Experimental results

According to lab measurements, Cu2Si2Tb (I4/mmm, give or take 1, of the Tb moments, by neutron diffraction, on a powder, for Tb) has a Néel temperature of 11 K.